With a band gap of 0.7 eV, chromium antimony triselenide (CrSbSe₃) is a semiconductor. Zinc monoantimonide (ZnSb) is a semiconductor whose band gap is 0.56 eV. IrAsSb has a 0.4 eV band gap. The accepted value for the band gap of Ca₂GdSbO₆ is about 4.7 eV.